The gap in Li4CdSn2S7 amounts to 2.59 eV.

The gap of Li2TeS3 (1.95 eV) is narrower than that of LiF (13.7 eV).

Eg(Li2ZnGeS4) = 4.07 eV.

LiZnAs (Eg = 1.51 eV) is a semiconductor.

LiGaSe2 is a wide-gap material whose gap is 3.57 eV.

What is the gap of LiBiO3? It is 1.63 eV.

It takes approximately 5.47 eV to lift an electron across the gap of Li2MgGeO4.

LiAg3(RuO3)2 and Li2In2GeSe6 have gaps of 0.1 and 2.3 eV, respectively.